Table 3. Band gap of some solids
Material	Eg (eV)
UIr2Si2	0
Sr2Si5N8	4.68
Co(SiP)3	1.46
URhSi	0